[experimental] Mg2SiO4 (Fd-3m, powder, spinel): highest zone-centre phonon = 837 cm⁻¹
[experimental] Ce(OH)3 (P63/m, nanostructure): highest zone-centre phonon = 3606 cm⁻¹
[experimental] Ag2Mo2O7 (P-1, powder): highest zone-centre phonon = 913 cm⁻¹
[experimental] BiSbTeSe2 (R-3m, 5 K): highest zone-centre phonon = 186.6 cm⁻¹
[experimental] KAuSe5 (Ibam, powder): highest zone-centre phonon = 257 cm⁻¹
[experimental] MoO3 (Pnma, orthorhombic alpha, 300 K): highest zone-centre phonon = 996 cm⁻¹
[experimental] As (Cmce, orthorhombic black-phosphorus type): highest zone-centre phonon = 257.9 cm⁻¹
[experimental] SmS (Fm-3m, black (divalent) phase, 295 K): highest zone-centre phonon = 185.5 cm⁻¹
[experimental] Na3SbSe3 (P213, powder): highest zone-centre phonon = 214 cm⁻¹
[experimental] Cs2In2Cl6 (I4/m, charge-ordered distorted double perovskite, 295 K): highest zone-centre phonon = 279 cm⁻¹
[experimental] Cu2CdGeSe4 (Pmn21, powder, 295 K): highest zone-centre phonon = 277 cm⁻¹
[experimental] ScTa(PbO3)2 (Fm-3m): highest zone-centre phonon = 823 cm⁻¹
[experimental] C6H10N22O4 (P-1): highest zone-centre phonon = 3417 cm⁻¹
[experimental] Li2IrO3 (C2/m, powder): highest zone-centre phonon = 640 cm⁻¹
[experimental] CaTi4(CuO4)3 (Im-3, powder): highest zone-centre phonon = 761 cm⁻¹
[experimental] Na5Ce(WO4)4 (I41/a, powder): highest zone-centre phonon = 935 cm⁻¹